La₂NiO₄ has a 4.0 eV band gap.

Li0.031Ni0.969O is characterized by a band gap of 3.84 eV.

CeIn₂Ni₉ has no band gap: it is a metal.

NiZr₂ has no band gap: it is a metal.